| formula | value [K], experimental |
|---|---|
| Co2B (I4/mcm): Ferromagnetic Curie temperature of undoped Co2B, the reference for the Mn-substituted series | 420 |
| SnTe (Fm-3m, film, 4.3 nm): Ferromagnetic Curie temperature of SnTe with 10% of the Sn replaced by Cr (Sn0.9Cr0.1Te), in a 4.3 nm (111) epitaxial film with its easy axis perpendicular to the film | 110 |
| Cr2CoO4 (Fd-3m, film, 40 nm): Approximate ferrimagnetic ordering temperature of a CoCr2O4 film under 1.1% tensile biaxial strain in the (001) plane (strain +1.1%, tensile positive); lower than the roughly 95 K of unstrained bulk | 80 |
| LuCrO3 (Pnma, powder): Rise of the Néel temperature (canted antiferromagnetic order of Cr3+) of LuCrO3, from 112.6 K at ambient pressure to 116.0 K at the highest hydrostatic pressure applied, which the source gives as 1.1 GPa in one place and 1.4 to 1.45 GPa in others; positive means pressure raises the ordering temperature | 3.4 |
| YB6 (Pm-3m): Energy splitting (barrier height, E/kB, positive) of the two-level system attributed to off-centre Y ions next to a single boron vacancy in YB6, in a crystal of composition Y0.96B5.841; not a vacancy formation energy | 47.9 |
| BaTiO3 (R3m, polycrystal): Ferroelectric Curie temperature (approximate, on heating; rhombohedral ferroelectric directly to cubic paraelectric) with 15% of Ti replaced by Zr (lower than the Curie temperature of pure BaTiO3) | 328 |
| CuGeO3 (Pmma): Neel temperature (long-range antiferromagnetic order, coexisting with spin-Peierls dimerization) of CuGeO3 with 2% of the Cu replaced by Mg | 2.5 |
| MnSe2 (Pa-3, powder): Néel temperature of pyrite-type MnSe2: first-order transition from the paramagnet to antiferromagnetic order, marked by a jump in the magnetic susceptibility | 47.4 |